LaOs4Sb12 is a metal, with no gap. Take the gap of Cs3Sb2Cl9 to be 3.0 eV. The accepted value for the gap of Ca(ZnSb)2 is 0.26 eV. FeSb2Te is a narrow-gap material whose gap is around 0.27 eV.